Values from experiment

| composition | value [K], measured |
|---|---|
| Cr2FeS4 (Fd-3m, polycrystal): Ferrimagnetic ordering (Néel) temperature with 8% of the Fe missing (nominal Fe0.92Cr2S4), down from 172 K in stoichiometric FeCr2S4 | 169 |